| Material | $E_g$ (eV) |
|---|---|
| Cu0.88Ga0.815Ge0.17S2 | 2.15 |
| BaPt4Ge12 | 0 |